The band gap of EuO is around 1.12 eV.

Cd(SbO3)2 has a band gap of about 3.48 eV.

What is the band gap of V2PO5? It is 0.48 eV.

Bi2O3 (α) (Eg = 2.85 eV) is a semiconductor.

Lu0.5Nd0.5VO4 has a 3.65 eV band gap.

Ho2O3 (Eg = 5.3 eV) is an insulator.